Another example is PbTa2V2O11, with a band gap of 2.24 eV. The accepted value for the band gap of Tl3VS4 is approximately 1.8 eV.